Mg2YVO6 exhibits a bandgap of 2.9 eV. What is the bandgap of vanadium metal? It has none, as it is a metal. V3Sb has a bandgap of 0 eV. It is a metal. Another example is trivanadium pentoxide (V3O5), with a bandgap of around 0.62 eV.